EuIn4Ir (Cmcm, 293 K) | experimental | unit cell a = 4.562 Å, b = 17.059 Å, c = 7.306 Å, 23.69 Å³ per atom
LiYbF4 (I41/a) | experimental | unit cell a = 5.133 Å, c = 10.588 Å, 11.63 Å³ per atom
K2Hg3Ge2S8 (C2, 293 K) | experimental | unit cell 25.76 Å³ per atom
TlV2AgO6 (C2/c) | experimental | unit cell 15.63 Å³ per atom
Cs2AgBiBr6 (I4/m, tetragonal double perovskite) | experimental | unit cell c = 11.324 Å
AlAg2 (P63/mmc) | experimental | unit cell a = 2.89 Å
LiPrS2O8 (P21/c) | experimental | unit cell 12.90 Å³ per atom
CoAs (Cmcm) | experimental | unit cell a = 3.458 Å, b = 5.869 Å, c = 5.292 Å, 13.43 Å³ per atom
CoO (Fm-3m, rock salt) | experimental | unit cell a = 4.261 Å
Zr2Al0.6Sn0.4C (P63/mmc) | experimental | unit cell a = 3.338 Å, c = 14.576 Å
NaNbO3 (Pnma) | experimental | unit cell a = 7.858 Å, b = 7.856 Å, c = 23.55 Å, 12.11 Å³ per atom
Mo3C9S22 (P-3, 233 K) | experimental | unit cell a = 19.439 Å, c = 6.557 Å, 31.56 Å³ per atom